BN (P63/mmc, hexagonal layered, photocurrent excitation spectroscopy, 300 K) | experimental | smallest direct gap 6.36 eV
Al0.255Ga0.255In0.49P (F-43m, electroreflectance and photoluminescence, 15 K) | experimental | smallest direct gap 2.3 eV
Ag2BiI5 (R-3m, film, trigonal rudorffite, UV-Vis absorption) | experimental | smallest direct gap 1.9 eV
CuSbS2 (Pnma, film, chalcostibite, FTIR transmission and reflection, 300 K) | experimental | smallest direct gap 1.6 eV